YbFe2Al10 has no band gap: it is a metal.

ZrNi2Al is a metal, with no band gap.